Experimental results

| compound | unit cell, measured |
|---|---|
| Al1.9Ga0.1O3 (R-3c, corundum (alpha), hexagonal setting) | a = 4.77 Å, c = 13.01 Å |
| SrN2O6 (Pa-3) | a = 7.78 Å, 13.1 Å³ per atom |